compound	elastic constant C25 (measured) [GPa]
Ga2O3 (C2/m)	-4
Bi(BO2)3 (C2, 293 K)	-4.3